Table 2. Band gap of some solids
Material	Eg (eV)
AuPb3	0
Rb3AuP2Se8	2.22
Au2Bi	0
LuAu	0
SrAuSi3	0
ScAlAu2	0